The conduction band of Ga0.878In0.122As0.113Sb0.887 lies around 0.58 eV above its valence band.

The accepted value for the band gap of Hg7InS6Cl5 is 2.54 eV.

What is the band gap of In0.4Ga1.6HgSe4? It is around 1.99 eV.

Na3In2P3's band gap is 1.27 eV.